{"formula": "Sc(Fe3Ge2)2 (R-3m, powder, 4.2 K): Magnetic hyperfine field at the Sc nuclei in magnetically ordered ScFe6Ge4 at 4.2 K; practically zero, as the fields of neighbouring, antiparallel Fe kagome bilayers cancel", "source": "experimental", "value [kOe]": 0}
{"formula": "SrFeO3 (Pm-3m, polycrystal, 5 K): Mean 57Fe magnetic hyperfine field at 5 K on the low-moment (Fe5+-like, 48% of Fe) site when half the Fe in SrFeO3 is replaced by Mn and Fe disproportionates; undoped SrFeO3 has one site with 327 kOe", "source": "experimental", "value [kOe]": 279}
{"formula": "Y(MnSi)2 (I4/mmm, polycrystal, 90 K): Magnitude of the magnetic hyperfine field at 57Fe nuclei at 90 K in YMn2Si2 with half the Mn replaced by Fe (330 kOe in iron metal); the authors take it to be transferred from ordered Mn neighbours, with no ordered moment on Fe itself", "source": "experimental", "value [kOe]": 30.3}